Measured properties

[experimental] HoNiAl (P-62m): unit cell = a = 6.985 Å, c = 3.828 Å
[experimental] Cs5SiP3 (Pnma): unit cell = a = 14.144 Å, b = 5.995 Å, c = 15.5 Å, 36.51 Å³ per atom
[experimental] C2H9O8N11 (C2/c, 150 K): unit cell = 9.28 Å³ per atom
[experimental] ThSe (Fm-3m): unit cell = a = 5.875 Å, 25.35 Å³ per atom
[experimental] Ti2Ag2P2S11 (Pnma, 293 K): unit cell = a = 8.522 Å, b = 6.836 Å, c = 24.142 Å, 20.68 Å³ per atom
[experimental] GdH4C5O8 (P21/c, 296 K): unit cell = 11.12 Å³ per atom
[experimental] Mn3In0.91C (Pm-3m, 295 K): unit cell = a = 3.997 Å
[experimental] Ba3NaIrO6 (R-3c): unit cell = a = 10.128 Å, c = 11.905 Å, 16.02 Å³ per atom
[experimental] RbB5H5 (P21/c): unit cell = 11.98 Å³ per atom
[experimental] Eu2CuSe3 (Pnma): unit cell = a = 10.773 Å, b = 4.134 Å, c = 13.466 Å
[experimental] H15C6SN3O (P21/c, 100 K): unit cell = 8.89 Å³ per atom
[experimental] NaCrSe2 (R-3m, 300 K): unit cell = a = 3.732 Å, c = 20.396 Å, 20.50 Å³ per atom